NH4Be2BO3F2 possesses a band gap of 8.12 eV. Dichromium nitride is a metal, with no band gap. MnC2(SN)2's band gap is around 4.2 eV. Sr3SbN is a semiconductor with a band gap of 1.15 eV.